Experimental results

Ag3O4 (P21/c) | measured | unit cell a = 3.579 Å, b = 9.208 Å, c = 5.677 Å
CeCo4B4 (P42/nmc) | measured | unit cell a = 5.059 Å, c = 7.063 Å, 10.04 Å³ per atom
TaS3 (C2/m, 293 K) | measured | unit cell 19.46 Å³ per atom
CH4O4N8 (Pc, 200 K) | measured | unit cell 10.11 Å³ per atom
EuTl2Pd (Cmcm) | measured | unit cell a = 4.474 Å, b = 10.795 Å, c = 8.132 Å, 24.55 Å³ per atom
HoH6C6SNO8 (P21/c, 293 K) | measured | unit cell 11.16 Å³ per atom
K2PS3 (P21/c) | measured | unit cell a = 13.243 Å, b = 11.946 Å, c = 8.396 Å
CdCl2 (R-3m) | measured | unit cell a = 3.846 Å, c = 17.479 Å
K4CrN2O10 (P21/c, 293 K) | measured | unit cell 15.70 Å³ per atom
Dy2TeO2 (I4/mmm) | measured | unit cell a = 3.923 Å, c = 12.403 Å
Th3Ge2 (P4/mbm) | measured | unit cell a = 7.951 Å, c = 4.194 Å, 26.51 Å³ per atom
TlCdZrF7 (Cmcm) | measured | unit cell a = 6.784 Å
C4H3BrN2O (P21/c, 173 K) | measured | unit cell a = 3.948 Å
KB2H3O5 (P-1) | measured | unit cell 10.28 Å³ per atom
C3H3I (P-1, 226 K) | measured | unit cell 13.80 Å³ per atom
KPrTe2 (R-3m) | measured | unit cell a = 4.597 Å, c = 24.398 Å, 37.21 Å³ per atom